CuBiS2 has a 1.65 eV energy gap. Dicalcium cuprate possesses an energy gap of approximately 1.7 eV. How wide is the energy gap in Cu2EuGeS4? It's around 2.32 eV. The energy gap of UCuSn is 0 eV, as it is metallic.